K₃Rb₃Zn₄Sn₃Se₁₃ has a bandgap of 2.6 eV.

The bandgap in Rb1.56Ni0.78Ti7.22O16 amounts to 2.45 eV.

Consider rubidium bromide, which has a bandgap of 7.4 eV.

RbAu(IO₃)₄ possesses a bandgap of 2.5 eV.

Take the bandgap of Rb₂Hg₃Sn₂S₈ to be 2.4 eV.

Rubidium graphite is a metal, with no bandgap.

It takes 2.94 eV to lift an electron across the bandgap of RbPb₂Br₄I.

Consider rubidium hydride (RbH), which has a bandgap of around 4.91 eV.

RbHg is a metal ($E_g$ = 0 eV).

Another example is rubidium chloride (RbCl), with a bandgap of 8.29 eV.